Ag7PbP3S12 has an energy gap of about 2.09 eV.

What is the energy gap of PrFe4P12? It has none, as it is a metal.

The conduction band of BP lies 2.0 eV above its valence band.

The valence and conduction bands of In(PO3)3 are separated by 5.6 eV.

The accepted value for the energy gap of NaB3P2S10 is around 3.42 eV.

It takes around 1.2 eV to lift an electron across the energy gap of NiPSe3.

Cu3PSe4 possesses an energy gap of approximately 1.35 eV.

The energy gap of SmFe4P12 is 0 eV, as it is metallic.

CrPS4 (C2) and LiMgP have energy gaps of 2.0 and 2.43 eV, respectively.